Consider vanadium(III) oxide chloride, which has a band gap of 2.0 eV.

With a band gap of 4.77 eV, CsH3(SeO3)2 is a wide-gap material.

MnO2 (β) exhibits a band gap of 0.26 eV.

Another example is CH4N2O, with a band gap of approximately 6.18 eV.

The conduction band of BaBiClO2 lies around 3.71 eV above its valence band.

The valence and conduction bands of Bi12GeO20 are separated by around 3.25 eV.